Na6ZnS4's band gap is 3.47 eV. The conduction band of NaH3(SeO3)2 lies 4.95 eV above its valence band. How wide is the band gap in NaLiZnS2? It's 3.41 eV. NaZrCuS3 and Na3BiO4 have band gaps of 1.4 and 2.61 eV, respectively. The band gap in Na2HC3N3O3 amounts to 5.06 eV.